InGaS₃ is a semiconductor with a forbidden gap of 2.73 eV. FeAsS and Na₂CuSbS₃ have forbidden gaps of 0.78 and 1.8 eV, respectively. Eg(SmSF) = 2.53 eV. Ba₂SnS₃F₂ is a wide-gap material with a forbidden gap of approximately 3.21 eV. The conduction band of Cu₂GeS₃ lies 1.59 eV above its valence band.